LaBr₃
Bandgap: 5.3 eV

RbPb₂Br₅
Bandgap: 3.51 eV

NaBr
Bandgap: 7.5 eV

TiOBr
Bandgap: 1.65 eV

Rb₃Bi₂Br₉
Bandgap: 2.62 eV

CsSnI₂Br
Bandgap: 1.4 eV